Table 8. Band gap of some solids
Material	$E_g$ (eV)
NpBe₁₃	0
BeGeN₂	4.9